Reported measurements

[measured] TbB2 (P6/mmm, at low temperature): magnetic order = ferromagnetic
[measured] MgPrSn (Pnma, with canted moments, by neutron diffraction, on a powder): magnetic order = ferromagnetic